YMg2Cu9 is a metallic conductor, and has no band gap. Copper zinc tin selenide is a semiconductor with a band gap of 1.0 eV.